Mn(SbO2)2 has a 2.65 eV gap.

Another example is La3GaS5O, with a gap of around 2.3 eV.

For Ca4Bi6O13, Eg = 2.82 eV.

How wide is the gap in Sm4Se3O4? It's 1.9 eV.

Another example is Li2W2O7, with a gap of about 4.03 eV.

The gap of Pu2TeO2 (0.65 eV) is narrower than that of Bi4O5I2 (2.18 eV).

TmV2BiO8 is characterized by a gap of 2.61 eV.

ZnSb2O6 exhibits a gap of around 3.38 eV.

Eg(ZnMoO4) = 3.22 eV.